TiB is a metal ($E_g$ = 0 eV).

Ti₃AlC₂ is a metal, with no energy gap.

Ti₅S has an energy gap of 0 eV. It is a metal.

For Ti₃Ir, the energy gap is zero.

What is the energy gap of TiGa₃? It has none, as it is a metal.

What is the energy gap of TiSe₂? It is 0.08 eV.